Table 7. Band gap of some solids
Material	E_g (eV)
Zn₃Ta₂O₈	4.5
Sr₃GeOSe₄	3.52
Sr₂Cu(ClO)₂	2.0
LaSO	2.56
Sr(SbO₃)₂	5.0
K₂SrTa₂O₇	3.8
tin monoxide (SnO)	0.7
lanthanum monoxide	0
Mg₃(VO₄)₂	3.85
NaRhO₂	1.8